Y2Fe14B is a metal (Eg = 0 eV). What is the forbidden gap of Ca3B6Rh8? It has none, as it is a metal.